The bandgap is 2.01 eV for Na0.35K0.65AsSe2, 1.71 eV for K₂ZnSn₂Se₆, 3.34 eV for K₁₀Zn₄Ge₄S₁₇, 1.8 eV for KCuCe₂S₆, 0.54 eV for KSnSb, 2.49 eV for K₃Cu₃Th₂S₇, 1.23 eV for KBiS₂ (alloy), 3.9 eV for K₂ZnS₂, 1.26 eV for KBi₃S₅ and 1.0 eV for Na₂KSb.